Ge5La is a metal, with no band gap.

Consider GeBi4Te7, which has a band gap of 0.21 eV.

Ag2CdGeS4 has a band gap of 2.32 eV.

The band gap of Ta2Ge is 0 eV, as it is metallic.

Going from Na2ZnGe2Se6 to K10Zn4Ge4S17, the band gap rises from 2.36 eV to 3.34 eV.